For Sr2PbO4, the band gap is 1.75 eV.

For PbTa4O11, $E_g$ = 3.8 eV.

The valence and conduction bands of PbTe are separated by 0.31 eV.

Another example is KPb2Cl5, with a band gap of approximately 4.79 eV.